compound & method & unit cell \\
\hline
CdH4C4N8 (P21/c, 293 K) & experiment & 11.2 Å³ per atom \\
NdAlGe (I41md, tetragonal LaPtSi type, 173 K) & experiment & a = 4.23 Å, c = 14.64 Å \\
C4H8O5N2 (P21/c, 200 K) & experiment & 9.1 Å³ per atom \\
Cs2Mn3Te4 (Ibam, 108 K) & experiment & a = 6.45 Å, b = 12.75 Å, c = 15.39 Å, 35.2 Å³ per atom \\
Ca5Sb3 (P63/mcm) & experiment & a = 9.03 Å, c = 7.03 Å \\
Ce3Bi4Pd3 (I-43d, cubic Y3Sb4Au3 type) & experiment & a = 10.06 Å \\
Cs (Im-3m, 50 K) & experiment & a = 6.05 Å \\
Li3N (P6/mmm, powder, 293 K) & experiment & a = 3.65 Å, c = 3.88 Å \\
Ba2NaOsO6 (Fm-3m) & experiment & a = 8.29 Å, 14.2 Å³ per atom \\
Ni0.9Co0.1Al2O4 (Fd-3m, nanostructure) & experiment & a = 8.06 Å \\
CaSi2(BO4)2 (Pnma, powder, 298 K) & experiment & a = 8.05 Å \\
Na2PS3 (C2/m, powder, 293 K) & experiment & a = 6.74 Å, b = 11.2 Å, c = 7.53 Å \\
CoCrFeNi (Fm-3m, face-centered cubic random solid solution) & experiment & a = 3.56 Å \\
Sb2O4 (Pna21, powder, cervantite (orthorhombic), 300 K) & experiment & a = 5.44 Å, b = 4.81 Å, c = 11.77 Å \\
Cs3TiF7 (P4/mbm) & experiment & a = 8.47 Å, c = 6.31 Å, 20.6 Å³ per atom \\
FeH12C5NCl2O5 (P21/c, 293 K) & experiment & 11.9 Å³ per atom \\
ZrS1.5Se0.5 (P-3m1) & experiment & c = 5.92 Å \\
RuO2 (P42/mnm, powder, rutile, 300 K) & experiment & a = 4.5 Å, c = 3.1 Å \\
Ba2InSbTe5 (Pnma, 153 K) & experiment & a = 13.78 Å, b = 4.57 Å, c = 20.18 Å, 35.3 Å³ per atom \\
C16H15 (P-1, 100 K) & experiment & a = 8.16 Å, b = 8.82 Å, c = 9.17 Å \\
C10H8BrNO3 (P21, 100 K) & experiment & 10.6 Å³ per atom \\
AlH15N5Cl3 (Pnma) & experiment & a = 13.4 Å, b = 10.46 Å, c = 6.74 Å, 9.8 Å³ per atom \\
Sr3Ti1.5Fe0.5O7 (I4/mmm) & experiment & a = 3.89 Å, c = 20.27 Å \\
SrHg (Pm-3m) & experiment & a = 3.96 Å, 30.9 Å³ per atom \\
KYb3F10 (P63mc) & experiment & a = 8.07 Å, c = 13.2 Å, 13.3 Å³ per atom \\
Zr0.925Ti0.075O2 (P21/c, doped, monoclinic baddeleyite) & experiment & a = 5.14 Å, c = 5.32 Å \\
CeCr2Si2C (P4/mmm) & experiment & a = 4.01 Å, c = 5.29 Å, 14.2 Å³ per atom \\
SrH2C2O4 (P212121, 293 K) & experiment & a = 6.87 Å, b = 7.26 Å, c = 8.75 Å, 12.1 Å³ per atom \\
Pu2C3 (I-43d) & experiment & a = 8.13 Å, 13.5 Å³ per atom \\
LiPPbO4 (Pna21) & experiment & a = 7.97 Å, b = 18.59 Å, c = 4.93 Å, 13.0 Å³ per atom \\
NaTeF5 (Pnma) & experiment & a = 10.16 Å, b = 5.92 Å, c = 7.19 Å, 15.4 Å³ per atom \\
SrEuZr2O6 (Pnma, 300 K) & experiment & a = 5.82 Å, b = 8.2 Å, c = 5.8 Å \\